Some typical values of the bandgap are 0 eV for niobium digermanide (NbGe₂), 4.04 eV for Sr₅Nb₄O₁₅, 3.1 eV for bismuth titanate niobate, 0 eV for NbRuB, 0 eV for Nb₄NiSi and 2.44 eV for Cu3NbS3.4Se0.6.